| Compound | E_g (eV) |
|---|---|
| Ag3AuTe2 | 0.58 |
| AgLu | 0 |